C2H8CdI2N4S2 ($E_g$ = 3.83 eV) is a wide-gap material. The conduction band of Rb2HC3N3O3 lies about 4.96 eV above its valence band.